Some typical values of the band gap are 0 eV for As4U3, 2.1 eV for UO2, 0 eV for UFe2Ge2, 0 eV for UNiGa, 2.6 eV for Hg3Te2UCl6 and 0 eV for UIr.